Some typical values of the bandgap are 3.1 eV for neodymium orthochromite (NdCrO3), 1.94 eV for SrNdCuS3, 4.54 eV for RbNdTa2O7 and 3.4 eV for NdHfO2N.